Li0.016Ni0.984O has a 3.85 eV forbidden gap.

Gd2MoO6 is a wide-gap material with a forbidden gap of around 3.28 eV.

The conduction band of strontium oxide lies 5.8 eV above its valence band.

CuAl0.75Ga0.25O2 is characterized by a forbidden gap of 3.17 eV.